BaO3Os is a metal, with no band gap.

The band gap of BaFe2S3 (0.16 eV) is narrower than that of BaHfN2 (2.17 eV).

The accepted value for the band gap of Ba2CdTeO6 is 3.3 eV.

What is the band gap of barium fluoride? It is approximately 10.59 eV.

It takes approximately 1.92 eV to lift an electron across the band gap of Ba2As2S4.8Se0.2.

BaV2SeO8 has a band gap of 2.13 eV.

How wide is the band gap in Ba3S(GeOS3)? It's 3.63 eV.

Ba2CoO2Ag2Se2 has a 1.49 eV band gap.

How wide is the band gap in Ba2FeSbS5? It's 0.95 eV.